Band gap
- nickel orthotellurate: 2.6 eV
- YCuTe2: 0.6 eV
- copper aluminium ditelluride: 2.06 eV
- CuTlTe2: 0.9 eV
- Ge(BiTe2)2: 0.2 eV
- antimony(III) telluride: 0.3 eV
- CsAgTeS3: 2.4 eV
- ditellurium iodide (Te2I): 0.69 eV
- Sr2NiTeO6: 3.71 eV
- GeSbBiTe4: 0.2 eV